Reported measurements

compound, source, value [A]
"MoP (P-6m2, powder): Lattice constant a under a hydrostatic pressure of 10.3 GPa at room temperature (down from 3.2259 A at ambient pressure)", lab-measured, 3.1705
"ZrTe2 (P-3m1, 288 K): Metal-Te bond length, averaged over Ti and Zr on their shared site, with half of the Zr in ZrTe2 replaced by Ti (Ti0.5Zr0.5Te2); shorter than the 2.8982 A quoted for pure ZrTe2", lab-measured, 2.8205
"FeSe (P4/nmm, nanostructure): Room-temperature lattice constant c of FeSe in the hexagonal NiAs-type P63/mmc form instead of the tetragonal one, made by ball milling", lab-measured, 5.8953
BaTiO3 (P4mm): Approximate off-centre displacement of substitutional Pb atoms from the ideal A (Ba) site in Pb-substituted BaTiO3 (magnitude), lab-measured, 0.15
"SrSnO3 (Pnma, film): Average pseudocubic lattice parameter, (a²c)^(1/3), of a 3% La-doped film with all the Sr of SrSnO3 replaced by Ca (smaller than the 4.033 Å of the Ca-free film)", lab-measured, 3.949
"Fe (Fm-3m, film, (110) face): Spacing between (110) atomic layers inside an fcc Fe film held in slight biaxial tension in the (110) plane by pseudomorphic growth on Cu(110) (in-plane lattice that of Cu, misfit under about +1%). It equals the Cu substrate's layer spacing; approximate, because the film is faceted", lab-measured, 1.27
"TiZnO3 (R-3, powder): Shorter of the two (Zn,Mg)-O bond lengths, averaged over Zn and Mg on the shared site, in ilmenite ZnTiO3 with 90% of the Zn replaced by Mg (absolute length; 2.053 A at 20% Mg)", lab-measured, 2.036
SbSeI (Pnma): Spacing of the (200) planes (half of lattice constant a) when 50% of the Se in SbSeI is replaced with S; down from 4.354 A in pure SbSeI in the same study, lab-measured, 4.296
"LaB6 (Pm-3m, 300 K): Cubic lattice constant under 34.2 GPa of pressure, down from 4.1581 A at ambient pressure", lab-measured, 3.9583
"Sr2CrReO6 (Fm-3m, film): Out-of-plane lattice constant c (double-perovskite cell) under about 1.0% compressive (001) biaxial strain, in-plane a = 7.732 A; the nearly unstrained film on SrTiO3 has c = 7.860 A", lab-measured, 7.926
"MnS2 (Pa-3, powder, 10 K): Length of the two shorter cell axes (a = b) of MnS2 in the type-III antiferromagnetic state at 10 K, down from 6.0888214 A in the cubic paramagnet at 55 K (the change includes thermal contraction from 55 to 10 K)", lab-measured, 6.0857
FePSe3 (R-3): Lattice constant c (hexagonal axes) of R-3 FePSe3 under 1.4 GPa of hydrostatic pressure at room temperature (literature value at ambient pressure: 19.80 A), lab-measured, 18.89
"LaRhO3 (Pnma, film, 12 nm): In-plane pseudocubic lattice parameter of undoped LaRhO3 relaxed on LaAlO3, the x = 0 reference of a La1-xSrxRhO3 film series", lab-measured, 3.91
"LaBi (Fm-3m, powder): Lattice constant a of the high-pressure tetragonal P4/mmm (distorted CsCl-type) phase of LaBi at 21 GPa", lab-measured, 3.9082
"GaS (P63/mmc): (004) plane spacing, a quarter of the c axis, of GaS with 25% of its S replaced by Se; up from 3.87 A in undoped GaS", lab-measured, 3.91
"SrSnO3 (Pnma, film): Average pseudocubic lattice parameter, (a²c)^(1/3), of a 3% La-doped SrSnO3 film with 60% of the Sr replaced by Ca (smaller than the 4.033 Å of the Ca-free film)", lab-measured, 4.002